For Ba2ThS6, the bandgap is 2.46 eV. The accepted value for the bandgap of Th3As4 is about 0.43 eV.